Energy gap
- EuAuSb: 0 eV
- Ba₂InSbSe₅: 1.92 eV
- NaSbSe₂: 1.3 eV
- SrOs₄Sb₁₂: 0 eV
- CuSbSe₂: 1.1 eV
- Ba₃SnSb₂Se₈: 0.97 eV
- TlSbSe₂: 0.82 eV
- Y₄GaSbS₉: 2.06 eV
- ZnSnSb₂: 0.4 eV
- Ga0.938In0.062As0.059Sb0.941: 0.64 eV